formula	value (measured) [mole fraction of Pb on the Ca site]
CaSe (Fm-3m, powder, 1273 K): Equilibrium solubility limit of Pb replacing Ca in rock-salt CaSe at 1273 K: the largest x of single-phase Ca1-xPbxSe (the sulfur-free end, y = 0, of Ca1-xPbxSe1-ySy)	0.24